Experimental results

TlPb2Br3I2 (I4/mcm, optical absorption edge, 295 K) by measurement -> band gap 2.53 eV
AlN (F-43m, film, ellipsometry, 300 K) by measurement -> band gap 5.3 eV
NiO (Fm-3m, powder, diffuse reflectance) by measurement -> band gap 3.86 eV
Sc2S3 (Fddd, powder, diffuse reflection spectroscopy) by measurement -> band gap 2.53 eV
RuSi (P213, electrical transport) by measurement -> band gap 0.26 eV
YbB12 (Fm-3m, cubic, NaCl-type arrangement of Yb and B12 cubo-octahedra, dc resistivity) by measurement -> band gap 0.01 eV
TmNiSb (F-43m, polycrystal, 97% dense, Arrhenius fit of the intrinsic resistivity above 750 K) by measurement -> band gap 0.26 eV
Ba2ZnS3 (Pnma, powder, optical absorption spectrum) by measurement -> band gap 3.18 eV
ZnSnP2 (F-43m, photoelectrochemical measurement) by measurement -> band gap 1.25 eV
Zn0.67Mg0.33O (P63mc, band-edge photoluminescence peak, 4.2 K) by measurement -> band gap 3.87 eV
CaIrO3 (Cmcm, post-perovskite, resistivity) by measurement -> band gap 0.34 eV
Na3Bi (P63/mmc, 6-layer polytype, film, 3 layers, scanning tunnelling spectroscopy, 4.5 K) by measurement -> band gap 0.07 eV
NbO2F (Pm-3m) by measurement -> band gap 3.2 eV
LiNb3O8 (P21/c, powder, diffuse reflectance) by measurement -> band gap 3.71 eV
Bi2Te3 (R-3m, film, 2 layers, Scanning tunnelling spectroscopy) by measurement -> band gap 0.1 eV
In0.39Ga0.61P (F-43m) by measurement -> band gap 2.0 eV
InP (P63mc, nanostructure, wurtzite, transient Rayleigh scattering, 10 K) by measurement -> band gap 1.49 eV
HfS2 (P-3m1, transmittance and thermoreflectance, 20 K) by measurement -> band gap 2.06 eV
Fe2O3 (Ia-3, film, optical absorption) by measurement -> band gap 1.9 eV
CsSnI2Br (Pm-3m, diffuse reflectance, 295 K) by measurement -> band gap 1.41 eV
InSb0.034P0.966 (F-43m, optical absorption (Reihlen 1990 data, 10 K) by measurement -> band gap 1.31 eV
As2Te3 (C2/m) by measurement -> band gap 0.43 eV
Mg2Ge (Fm-3m, polycrystal) by measurement -> band gap 0.54 eV
CuGaS0.5Se1.5 (I-42d, experimental value quoted from Samanta) by measurement -> band gap 1.87 eV